## Nb0.47Mo0.53 (Im-3m, 298 K)
Measured results
elastic constant C12: 141.9 GPa

## HgSe (F-43m, 0 K)
Measured results
elastic constant C12: 51.05 GPa

## B5.6C (R-3m)
Measured results
elastic constant C12: 130.6 GPa

## SiO2 (P3121, alpha-quartz (trigonal, point group 32), 303.15 K)
Measured results
elastic constant C12: 6.868 GPa

## Na0.968Ca0.032Al0.968Mg0.032Si2O6 (C2/c)
Measured results
elastic constant C12: 84 GPa

## YS (Fm-3m)
Measured results
elastic constant C12: 20 GPa

## GaP (F-43m, 300 K)
Measured results
elastic constant C12: 63.98 GPa

## GeO2 (P3221)
Measured results
elastic constant C12: 25.1 GPa

## GaN (P63mc, 300 K)
Measured results
elastic constant C12: 145 GPa

## LaAlO3 (R-3c)
Measured results
elastic constant C12: 151 GPa

## Ca (Fm-3m)
Measured results
elastic constant C12: 18.2 GPa

## HgSe (F-43m, at 300 K, by pulse-echo sound-velocity measurements)
Measured results
elastic constant C12: 43.1 GPa

## MgAg (Pm-3m, 300 K)
Measured results
elastic constant C12: 56.35 GPa

## Bi2Ga4O9 (Pbam, 295 K)
Measured results
elastic constant C12: 74.2 GPa

## MgSiO3 (Pbca)
Measured results
elastic constant C12: 56 GPa

## ZrC0.94 (Fm-3m)
Measured results
elastic constant C12: 98.7 GPa

## CrCoNi (Fm-3m)
Measured results
elastic constant C12: 156 GPa

## GaS (P63/mmc, 295 K)
Measured results
elastic constant C12: 33 GPa

## Ca3TaGa3Si2O14 (P321, 296 K)
Measured results
elastic constant C12: 74.6 GPa

## YCu (Pm-3m)
Measured results
elastic constant C12: 47.7 GPa

## Ta0.785W0.215 (Im-3m, 298 K)
Measured results
elastic constant C12: 170 GPa

## CoSi (P213, 6.5 K)
Measured results
elastic constant C12: 133.2 GPa

## LiI (Fm-3m, 295 K)
Measured results
elastic constant C12: 14.28 GPa

## Re (P63/mmc, 300 K)
Measured results
elastic constant C12: 270 GPa

## Bi (R-3m)
Measured results
elastic constant C12: 24.4 GPa

## Sr2RuO4 (I4/mmm, 300 K)
Measured results
elastic constant C12: 106 GPa

## Fe0.65Ni0.35 (Fm-3m, 4 K)
Measured results
elastic constant C12: 123.5 GPa

## Li (Im-3m, 300 K)
Measured results
elastic constant C12: 11.28 GPa

## Nb0.56Mo0.44 (Im-3m, 298 K)
Measured results
elastic constant C12: 141.8 GPa

## KF (Fm-3m, 300 K)
Measured results
elastic constant C12: 15.2 GPa

## Nd (P63/mmc)
Measured results
elastic constant C12: 24.58 GPa

## HgCl (I4/mmm)
Measured results
elastic constant C12: 17.2 GPa